Table 7. Forbidden gap of some solids
Material	$E_g$ (eV)
potassium tetratitanate (K2Ti4O9)	3.54
Al2O3 (sapphire)	9.0